The conduction band of HfGeTe4 lies about 0.6 eV above its valence band.

Consider CsLaGeS4, which has a band gap of 3.6 eV.